For Rb₄GeP₄S₁₂, Eg = 3.0 eV. RbPAuSe₃ is known to have a band gap of 1.95 eV. Lanthanum(III) phosphate is an insulator. Its band gap is 8.7 eV. With a band gap of 2.03 eV, magnesium silicon phosphide (MgSiP₂) is a semiconductor. For BaPS₃, Eg = 4.3 eV. Aluminium orthophosphate (AlPO₄) has a 8.1 eV band gap.